It takes 2.7 eV to lift an electron across the band gap of Sr2ZnMoO6.

Sr2YNbO6 is a wide-gap material. Its band gap is 3.9 eV.

E_g(Sr2CeIrO6) = 0.3 eV.

Sr2MnGe2OS6's band gap is 3.2 eV.

Sr0.95Ti0.95Cu0.05O3 is known to have a band gap of 3.27 eV.

Another example is Sr4V2(Se2O7)3, with a band gap of around 2.66 eV.